Experimental results

CuO (C2/c, for Cu) was studied experimentally, and its ordered moment equals 0.64 μB.
As measured, GdCrO4 (I41/amd, powder, for Gd, 2 K) is found to have an ordered moment of 6.8 μB.
Mn2Au (I4/mmm, for Mn, 295 K) was studied experimentally, and its ordered moment equals 4.6 μB.
Ba2YRuO6 (Fm-3m, powder, for Ru) was studied experimentally, and its ordered moment equals 2.1 μB.
As measured, CrB2 (P6/mmm, in a cycloidal order, by neutron scattering, on a very thin sample, for Cr) is found to have an ordered moment of 0.5 μB.
As measured, HgCr2O4 (Fd-3m, assuming a single magnetic phase, at a low temperature, by neutron diffraction, on a polycrystal, for Cr) is found to have an ordered moment of 1.7 μB.
As measured, Nd2PdSi3 (P6/mmm, AlB2-type hexagonal, Pd/Si disordered, for Nd, 1.5 K) is found to have an ordered moment of 2.1 μB.
As measured, CoGeO3 (C2/c, for Co, 3 K) is found to have an ordered moment of 4.4 μB.
As measured, NdMn5FeGe6 (P6/mmm, for Nd, 30 K) is found to have an ordered moment of 2.9 μB.
MnCaTa2O7 (Pmn21, powder, n=2 Ruddlesden-Popper-type layered perovskite, polar orthorhombic, for Mn, 1.5 K) was studied experimentally, and its ordered moment equals 4.5 μB.
LaMn7O12 (C2/m, the largest, on the A-site manganese, at 1.5 K, by neutron diffraction, on a powder, for Mn) was studied experimentally, and its ordered moment equals 3.9 μB.
Nd3RuO7 (P21/m, powder, low-temperature monoclinic, for Ru, 1.5 K) was studied experimentally, and its ordered moment equals 2.9 μB.
As measured, RbMnP (P4/nmm, powder, for Mn, 12.5 K) is found to have an ordered moment of 3.9 μB.
As measured, CaCrO3 (Pnma, at a low temperature, by neutron diffraction, on a powder, for Cr) is found to have an ordered moment of 1.2 μB.
CeRhAl4Si2 (P4/mmm, powder, tetragonal KCu4S3 type, for Ce, 3.2 K) was studied experimentally, and its ordered moment equals 1.1 μB.
As measured, CaMnGe (P4/nmm, by neutron diffraction, where another study found 3.8 μB, for Mn) is found to have an ordered moment of 3.3 μB.